CdGa₄Sb₄Te is a semiconductor with a band gap of around 0.8 eV. For LiGaTe₂, the band gap is about 2.31 eV. Another example is In₄Te₃, with a band gap of 0.48 eV. Cu0.2Ag0.8InTe2 is a semiconductor with a band gap of 0.93 eV. How wide is the band gap in SnSe0.9Te0.1? It's approximately 0.76 eV. The accepted value for the band gap of Ga2Se1.2Te1.8 is 1.3 eV.